Experimental results

composition & method & value [mol% In2Se3] \\
\hline
In2Se3 (P61, 1100 K): Solubility limit of Ga on the In sites of gamma-In2Se3 at 1100 K, given as the lowest In2Se3 content of the single-phase gamma1-(Ga,In)2Se3 solid solution in the Ga2Se3-In2Se3 system (the field spans 55-88 mol% In2Se3, so up to 45% of the In is replaced by Ga) & experiment & 55 \\